ZnGa2GeN4 exhibits a band gap of around 3.02 eV.

Li2PbGeS4 exhibits a band gap of around 2.41 eV.